Sr0.98Ba0.02SnO3
Band gap: 3.97 eV

SrPb3
Band gap: 0 eV

SrTb2S4
Band gap: 2.88 eV

SrPd3O4
Band gap: 0.22 eV